Laboratory data

According to lab measurements, MoSi2 (I4/mmm) has an elastic constant C13 of 83.8 GPa.
According to lab measurements, CO (P63/mmc, 62 K) has an elastic constant C13 of 0.998 GPa.